Reported measurements

formula, source, unit cell
Tm5Mg24 (I-43m), measured, "a = 11.21 Å, 24.3 Å³ per atom"
Li4MoO5 (P-1), measured, 8.9 Å³ per atom
CsCdC3S3N3 (P21/c), measured, 22.0 Å³ per atom
"Mn3Ir0.4Co0.6Si (P213, 295 K)", measured, a = 6.36 Å
"C7H9ClN4O2 (P-1, 120 K)", measured, 9.9 Å³ per atom
"AlBMo (Cmcm, polycrystal)", measured, "a = 3.21 Å, b = 13.98 Å, c = 3.1 Å"
"Lu2Ti2O7 (Fd-3m, cubic pyrochlore, 0 K)", measured, a = 10.02 Å
"MgMoO4 (C2/m, 293 K)", measured, 13.2 Å³ per atom
LiGa (Fd-3m), measured, "a = 6.17 Å, 14.7 Å³ per atom"
CaCu2O3 (Pmmn), measured, "a = 9.95 Å, b = 4.08 Å, c = 3.46 Å"
MgZn4O5 (P63mc), measured, "a = 3.25 Å, c = 5.19 Å"
"COSCl2 (P21/c, 130 K)", measured, 22.2 Å³ per atom
"LaSb2 (Cmce, powder)", measured, "a = 6.32 Å, b = 6.2 Å, c = 18.5 Å"
Zr3Al (Pm-3m), measured, "a = 4.39 Å, 21.2 Å³ per atom"
"Na4ThW4O16 (I41/a, 100 K)", measured, "a = 11.44 Å, c = 11.83 Å, 15.5 Å³ per atom"
"YbAl2Ge2 (P-3m1, 293 K)", measured, "a = 4.18 Å, c = 7.05 Å, 21.3 Å³ per atom"